Band gap
- CuGa0.3Al0.7O2: 2.1 eV
- CdFe2O4: 2.3 eV
- Fe2TiO4: 2.12 eV
- LiNb0.94Ta0.06O3: 3.87 eV
- Li3VO4: 3.87 eV
- Cu2PbO2: 1.7 eV